Ag2S (monoclinic) is a semiconductor whose band gap is 1.0 eV. Cu1.85Zn0.66Cd0.44SnS4.1 is a semiconductor with a band gap of about 1.41 eV. RbBiS2 is characterized by a band gap of 1.36 eV. How wide is the band gap in RbGaGeS4? It's 3.26 eV. Ba3In2O5Cu2S1.5Se0.5 has a band gap of 1.65 eV. The valence and conduction bands of K2Au2SnS4 are separated by 2.78 eV. With a band gap of about 1.46 eV, KCu3S2 is a semiconductor. Iridium(IV) sulfide (IrS2)'s band gap is 0.9 eV. Sn3Se5S is a semiconductor. Its band gap is 1.41 eV. The valence and conduction bands of Li2Mg2Ge2S6 are separated by around 3.18 eV.